Experimental results

composition, source, unit cell
CsMnP4O12 (P21), measured, 14.21 Å³ per atom
"YCrO3 (Pnma, orthorhombically distorted perovskite, Pbnm setting)", measured, "a = 5.243 Å, b = 5.524 Å, c = 7.536 Å"
Cd0.976Mn0.024GeAs2 (I-42d), measured, "a = 5.944 Å, c = 11.212 Å"
K7H12Pt4C16N16O6 (P-1), measured, 14.99 Å³ per atom